Some typical values of the energy gap are 3.4 eV for Ba0.5Sr0.5Nb2O6 and 4.52 eV for Ba2DySbO6.